It takes about 3.0 eV to lift an electron across the band gap of K₄GeP₄S₁₂.

CrSBr is characterized by a band gap of about 1.5 eV.

The accepted value for the band gap of SnC₂(SN)₂ is 3.37 eV.

Cu₂SrGeS₄ has a band gap of approximately 2.8 eV.

Pb₂P₂S₆ has a band gap of about 2.57 eV.

Another example is KBiS₂ (alloy), with a band gap of 1.23 eV.

Cu₂BaSnSeS₃ is a semiconductor. Its band gap is approximately 1.8 eV.

The accepted value for the band gap of SnS1.88Se0.12 is 2.01 eV.

Ga₄SnS₇ is a wide-gap material. Its band gap is approximately 3.1 eV.

NiS is a narrow-gap material whose band gap is approximately 0.15 eV.